LuB12
Band gap: 0 eV

B2OsSc
Band gap: 0 eV

RbZn2BBr2O3
Band gap: 5.79 eV

AlSnBO4
Band gap: 3.73 eV

CoB
Band gap: 0 eV

SrB4O7
Band gap: 10.33 eV